Reported measurements

formula, source, formation enthalpy [kJ/mol]
"CeSn3 (Pm-3m, powder)", experimental, -234.4
FeS1.33 (C2/m), experimental, -130